The gap of UPS is 0 eV, as it is metallic. For UAl₃Ni₂, the gap is zero. What is the gap of UGa₂? It has none, as it is a metal. The gap of USb₂ is 0 eV, as it is metallic. What is the gap of UPt₅? It has none, as it is a metal. U₃Cu₃Sn₄ is metallic, so its gap is 0 eV. For UIr₃, the gap is zero. U₃Si has a gap of 0 eV. It is a metal. Take the gap of Cs₂UCl₆ to be around 3.17 eV. UPtGa₅ is metallic, so its gap is 0 eV.